Reported measurements

formula	unit cell (measured)
U2Mo (I4/mmm)	a = 3.427 Å, c = 9.834 Å
Sn14Sb11Pt8 (P1)	24.99 Å³ per atom